Ca3B6Rh8 is a metal, with no band gap.

The band gap of MoRh2 is 0 eV, as it is metallic.

The band gap in RhSeCl amounts to approximately 1.4 eV.

RhZr2 has no band gap: it is a metal.

For BaRh2P2, the band gap is zero.

RhBe2 is a metal ($E_g$ = 0 eV).